Hg2Nb2O7
Band-gap energy: 1.8 eV

Rb3Na(MoO4)2
Band-gap energy: 4.84 eV